Eg(Ba₂SnS₅) = 2.38 eV.

The gap of barium titanium sulfide (BaTiS₃) is approximately 0.3 eV.

The gap in Li₂BaSnSe₄ amounts to 2.18 eV.

Ba₂GdInSe₅ is a semiconductor with a gap of 2.24 eV.

KBa₂SnS₄Cl (Eg = 2.3 eV) is a semiconductor.

Ba2As1.25Bi0.75Se5 is a semiconductor whose gap is 1.37 eV.

It takes 1.7 eV to lift an electron across the gap of BaNbO₂N.

Consider BaFe₂Se₃, which has a gap of about 0.25 eV.

The valence and conduction bands of Ba1.8H2.6I are separated by about 3.1 eV.

BaLa₄Ti₄O₁₅ is a wide-gap material with a gap of approximately 3.85 eV.